KSb5S8
Forbidden gap: 1.82 eV

K2Ag2Sn2S6
Forbidden gap: 2.43 eV

K2Cu2Sn2Se6
Forbidden gap: 1.04 eV

KOs2O6
Forbidden gap: 0 eV

KCdCO3F
Forbidden gap: 5.11 eV

K4GeSe4
Forbidden gap: 2.46 eV